Some typical values of the bandgap are 1.75 eV for NiOOH, 2.49 eV for C₇H₈N₂O₂, 2.05 eV for ferric niobate (FeNbO₄) and 3.8 eV for NGO.